Li2BaGeS4 ($E_g$ = 3.66 eV) is a wide-gap material. SrMnGe2O6 ($E_g$ = 3.39 eV) is a wide-gap material.